The band gap is 2.3 eV for PbCrO4, 2.24 eV for PbTa2V2O11, 7.0 eV for KH2PO4, 2.4 eV for CuTa2O6, 3.35 eV for Cd2Ta2O7 and 0.2 eV for LaTiO3.